Platinum digermanide is metallic, so its band gap is 0 eV.

What is the band gap of lithium platinate (Li2PtO3)? It is 2.3 eV.

Pt2SnU2 is metallic, so its band gap is 0 eV.

U2PtC2 is a metal (E_g = 0 eV).

The band gap of PuPt2 is 0 eV, as it is metallic.

Platinum monosilicide (PtSi) is a metallic conductor, and has no band gap.